Measured properties

As measured, Co (Im-3m, film, for Co) is found to have an ordered moment of 1.7 μB.
Ni2MnIn (Fm-3m, for Ni, 15 K) was studied experimentally, and its ordered moment equals 0.34 μB.